Sr2CaTeO6 (Eg = 3.75 eV) is a wide-gap material.

Take the band gap of Mn(BiTe2)2 to be 0.17 eV.

Take the band gap of CsTe2O6 to be approximately 1.36 eV.

KAl0.33Te1.67O6 is a semiconductor with a band gap of about 2.05 eV.